Table 7. Band gap of some solids
Material	Eg (eV)
NiPtSi	0
platinum disulfide (PtS2)	0.95
SrPt2As2	0
ScPt2	0